Cd₄SiSe₆ is a semiconductor. Its band gap is approximately 1.95 eV. With a band gap of 1.9 eV, SrCdGeSe₄ is a semiconductor. For Cu₃PS₃Se, Eg = 2.06 eV. What is the band gap of Cu₆GeWSe₈? It is 1.59 eV. Pb0.83Sn0.17Se's band gap is around 0.11 eV. The band gap of PdSe is 0.2 eV.